Reported measurements

| composition | unit cell, experimental |
|---|---|
| VRu (P4/mmm) | a = 2.96 Å, c = 3.09 Å, 13.54 Å³ per atom |
| K2BiAu (Cmcm) | a = 10.632 Å |
| Hf3Ir5B2 (P4/mbm) | a = 9.264 Å, c = 3.307 Å |
| C13H6F3NS2 (P-1, 296 K) | 11.30 Å³ per atom |
| CaC4O10N2H10 (C2/c, 293 K) | 9.79 Å³ per atom |
| C10H18MnN4O10 (C2/m, 100 K) | 9.31 Å³ per atom |
| LiSn4Ir (I4/mcm) | a = 6.573 Å, c = 11.304 Å |
| Li2CoNiO4 (R-3m) | a = 2.843 Å, c = 14.105 Å |